Strontium iron niobate is a semiconductor whose band gap is 2.06 eV.

Magnesium fluoride (MgF2) has a wider band gap (12.2 eV) than rubidium fluoride (RbF) (10.3 eV).

Another example is KBe2BO3F2, with a band gap of 8.43 eV.